How wide is the band gap in Ba₃In₂Cu₂S₂O₅? It's approximately 1.77 eV. What is the band gap of Ce₂IrIn₈? It has none, as it is a metal.